Cu1.93Zn0.98Si1.03Se4 possesses a bandgap of 2.22 eV.

Cu2I2Se6 and lanthanum sesquiselenide have bandgaps of 1.95 and 2.3 eV, respectively.

How wide is the bandgap in K2Ag2GeSe4? It's 2.0 eV.